[measured] Co3O4 (Fd-3m): Curie-Weiss temperature = -110 K
[measured] Tb2Sn2O7 (Fd-3m, roughly, from the inverse susceptibility): Curie-Weiss temperature = -12 K
[measured] Mn2SiSe4 (Pnma, by magnetic susceptibility, on a polycrystal): Curie-Weiss temperature = -336 K
[measured] Ce2Cu2In (P4/mbm, roughly, from the magnetic susceptibility, on a polycrystal): Curie-Weiss temperature = -16 K
[measured] EuRhGe3 (I4mm, in the basal plane, with the field along [100], from the magnetic susceptibility, on a single crystal): Curie-Weiss temperature = -7 K
[measured] NiWO4 (P2/c, along a, by magnetic susceptibility, on a single crystal): Curie-Weiss temperature = -106 K
[measured] GdAs (Fm-3m, from the high-temperature susceptibility): Curie-Weiss temperature = -11.8 K
[measured] Cr2Te3 (P-31c, along c, from the magnetic susceptibility, on a single crystal): Curie-Weiss temperature = 194.3 K
[measured] YMnO3 (P63cm, fitted from 300 to 400 K, by magnetic susceptibility, on a polycrystal): Curie-Weiss temperature = -417 K
[measured] MgCr2O4 (Fd-3m, from the magnetic susceptibility): Curie-Weiss temperature = -346 K
[measured] NiAg2O2 (R-3m, from a fit above the structural transition at 260 K, from the magnetic susceptibility, on a powder): Curie-Weiss temperature = 10 K
[measured] RbFe2F6 (Pnma, from the magnetic susceptibility, on a powder): Curie-Weiss temperature = -272 K
[measured] Au3Bi4Ce3 (I-43d, give or take 1, from the magnetic susceptibility, on a single crystal): Curie-Weiss temperature = -6 K
[measured] DyAgGe (P-62m, along c, from the magnetic susceptibility, on a single crystal): Curie-Weiss temperature = 7.4 K
[measured] EuCuBi (P63/mmc, along c, from a Curie–Weiss fit, on a single crystal, for Eu): Curie-Weiss temperature = -11.2 K
[measured] Gd2Ti2O7 (Fd-3m, from the magnetic susceptibility, on a polycrystal): Curie-Weiss temperature = -9.6 K
[measured] Y2Mn2O7 (Fd-3m, by magnetic susceptibility, on a powder): Curie-Weiss temperature = 52.2 K
[measured] K2V3O8 (P4bm, along c, from the ⁵¹V NMR shift, on a single crystal): Curie-Weiss temperature = -17 K
[measured] Lu2V2O7 (Fd-3m, from the high-temperature magnetic susceptibility, on a powder): Curie-Weiss temperature = 97.4 K
[measured] Ni3V2O8 (Cmce, give or take 2, along b, from the magnetic susceptibility, on a single crystal): Curie-Weiss temperature = -20 K
[measured] PbCu(SO4)(OH)2 (P21/m, from the ²⁰⁷Pb NMR shift, on a natural single crystal): Curie-Weiss temperature = 27 K
[measured] Ba3Cr2O8 (R-3m, by magnetic susceptibility, on a polycrystal): Curie-Weiss temperature = -6.6 K
[measured] MnGeO3 (R-3, by magnetic susceptibility, on a powder): Curie-Weiss temperature = -245 K
[measured] EuNi2Ge2 (I4/mmm, from the magnetic susceptibility, on a single crystal, for Eu): Curie-Weiss temperature = -9.7 K